Take the forbidden gap of Tl3TaS4 to be 2.6 eV. Ta3Rh has a forbidden gap of 0 eV. It is a metal. It takes 1.6 eV to lift an electron across the forbidden gap of Ba3Ta2Se9. Ta3Pt is metallic, so its forbidden gap is 0 eV.